What is the gap of Pb2Pd? It has none, as it is a metal. Another example is Pb0.1Cd0.9I2, with a gap of 2.96 eV.